- BaNi2P2O8 (R-3, at low temperature): magnetic order (experimental) antiferromagnetic
- Ba2CoGe2O7 (P-421m, tetragonal, isostructural to Ba2CuGe2O7, 3.5 K): magnetic order (experimental) antiferromagnetic
- Tb2S3 (Pnma, by neutron diffraction, at low temperature): magnetic order (experimental) antiferromagnetic
- Ba2IrO4 (I4/mmm, K2NiF4-type tetragonal, 50 K): magnetic order (experimental) antiferromagnetic
- NdMnAsO (P4/nmm, powder, tetragonal ZrCuSiAs type, 2 K): magnetic order (experimental) antiferromagnetic
- Se2TlYb (R-3m, down to 0.02 K, by AC susceptibility and heat capacity, on a powder): magnetic order (experimental) none
- Mn4Nb2O9 (P-3c1, down to 3 K, by magnetometry, on a single crystal): magnetic order (experimental) antiferromagnetic
- Ni3Pr (R-3m, at low temperature): magnetic order (experimental) ferromagnetic
- Ba3CoNb2O9 (P-3m1, with moments at 120° to each other, at low temperature): magnetic order (experimental) antiferromagnetic
- CoAs (Pnma, down to 1.8 K, by magnetisation and heat capacity, on a single crystal): magnetic order (experimental) none
- CaFe4Al8 (I4/mmm, in a canted C-type pattern, at 4 K, by neutron diffraction, on a powder): magnetic order (experimental) antiferromagnetic
- CeRhSi2 (Cmcm, down to 1.72 K, by magnetic susceptibility, on a polycrystal): magnetic order (experimental) none
- GdCd (Pm-3m, by magnetisation measurements): magnetic order (experimental) ferromagnetic
- EuOs4Sb12 (Im-3, by magnetisation measurements, on a single crystal, at low temperature): magnetic order (experimental) ferromagnetic
- GdAl3Pd2 (P6/mmm, an incommensurate helix close to a 120° pattern, at 5 K, by resonant magnetic x-ray diffraction, on a single crystal): magnetic order (experimental) antiferromagnetic
- BaMnAsF (P4/nmm, powder, tetragonal ZrCuSiAs-type, 4 K): magnetic order (experimental) antiferromagnetic
- Ir2UZn20 (Fd-3m): magnetic order (experimental) ferromagnetic
- Yb2Co12P7 (P-6, of the Co moments, with a further, field-induced transition at 5 K, for Co): magnetic order (experimental) ferromagnetic
- Pu2Pt3Si5 (Ibam, orthorhombic U2Co3Si5-type): magnetic order (experimental) ferromagnetic
- Sr2NiO2Cu2Se2 (I4/mmm, powder, tetragonal Sr2Mn3Sb2O2 type, 5 K): magnetic order (experimental) antiferromagnetic
- MnCoP (Pnma): magnetic order (experimental) ferromagnetic
- ErAl2Ge2 (P-3m1, at 2 K, from the magnetisation, on a single crystal): magnetic order (experimental) antiferromagnetic
- La0.35Ce0.65Co2P2 (I4/mmm, ThCr2Si2-type): magnetic order (experimental) antiferromagnetic
- Fe2PO5 (I41/amd, with its two magnetic sublattices in intersecting chains): magnetic order (experimental) antiferromagnetic